Ge2SeS
Energy gap: 1.28 eV

HfS1.81Te0.19
Energy gap: 0.88 eV

Ba2SnS5
Energy gap: 2.38 eV

HoNiSb
Energy gap: 0.15 eV

NaSb3F10
Energy gap: 5.0 eV

BaMn2Sb2
Energy gap: 0.41 eV

Li3Sb (hexagonal)
Energy gap: 1.0 eV

diantimony triselenide (Sb2Se3)
Energy gap: 1.2 eV

lanthanum antimonide
Energy gap: 0 eV

Ga0.2In0.8Sb
Energy gap: 0.23 eV